Laboratory data

## AlFe2B2 (Cmmm, powder, orthorhombic AlFe2B2 type, for Fe)
Measured results
ordered moment: 1 μB

## Gd3In2Ga3O12 (Ia-3d, powder, for Gd, 2 K)
Measured results
ordered moment: 6.8 μB

## BaCoSO (Cmcm, orthorhombic, BaZnSO type, for Co, 100 K)
Measured results
ordered moment: 3 μB

## PuAs (Fm-3m, for Pu)
Measured results
ordered moment: 0.75 μB

## Pr2CuO4 (I4/mmm, for Cu)
Measured results
ordered moment: 0.4 μB

## Ba0.9K0.1Fe2As2 (Fmmm, for Fe, 1.7 K)
Measured results
ordered moment: 0.74 μB

## Co3Sn2S2 (R-3m, powder, rhombohedral shandite-type kagome, for Co, 2 K)
Measured results
ordered moment: 0.27 μB

## GdB4 (P4/mbm, give or take 0.17, at 2.2 K, by spherical neutron polarimetry, on a single crystal, for Gd)
Measured results
ordered moment: 7.1 μB